KZn2BO3Br2
Gap: 5.93 eV

Mo6S6Br2
Gap: 0 eV